Zr₅Sn₃ is a metallic conductor, and has no band gap.

Zr2.86N3.52O0.48 exhibits a band gap of around 1.75 eV.

ZrAl has no band gap: it is a metal.

NaZrCuSe₃ possesses a band gap of 1.0 eV.

Re₂Zr has a band gap of 0 eV. It is a metal.

The band gap of Ge₂Zr is 0 eV, as it is metallic.

ZrB₁₂ is a metal, with no band gap.

How wide is the band gap in ZrV₂O₇? It's 2.05 eV.

Zr₅Si₃ has a band gap of 0 eV. It is a metal.

Sb₂Zr₃ has a band gap of 0 eV. It is a metal.